The accepted value for the band gap of Zr0.8Ti0.2S3 is 1.65 eV. Another example is Ti0.99Cu0.01O2, with a band gap of 3.08 eV. For Sr₂TiO₃F₂, the band gap is 3.36 eV. For Ti, the band gap is zero. BaLa₄Ti₄O₁₅ has a 3.85 eV band gap. The accepted value for the band gap of Ti0.9375V0.0625O2 is 2.91 eV. How wide is the band gap in Ti0.9532V0.0468O2? It's 3.12 eV. Consider Sr0.95Ti0.995Cu0.005O3, which has a band gap of 3.3 eV. Ti0.25Zr0.75 is metallic, so its band gap is 0 eV. For Ca2.5Sr0.5Ti2O7, the band gap is approximately 3.9 eV.